Tl0.9In0.9Sn0.1Se2
Band gap: 1.66 eV

Bi₂Ir
Band gap: 0 eV